| Compound | E_g (eV) |
|---|---|
| osmium monosilicide (OsSi) | 0.34 |
| Ag2ZnSiS4 | 3.28 |
| RuSi0.5Ge0.5 | 0.2 |
| trinickel silicide (Ni3Si) | 0 |